NaBiMo1.5W0.5O8 is a wide-gap material with a bandgap of about 3.13 eV. PbBi₄Te₇ is characterized by a bandgap of approximately 0.2 eV.